{"formula": "AlHO2 (Pmn21, powder): Pressure slope of the D...O hydrogen-bond length in the 74% deuterated crystal, linear fit over 0 to 9.2 GPa (negative: shortens from 1.567 A)", "source": "experimental", "value [1e-2 A/GPa]": -1.81}
{"formula": "AlHO2 (Pmn21, powder): Pressure slope of the O...O distance across the hydrogen bond in the 74% deuterated crystal, linear fit over 0 to 9.2 GPa (negative: shortens from 2.562 A)", "source": "experimental", "value [1e-2 A/GPa]": -1.23}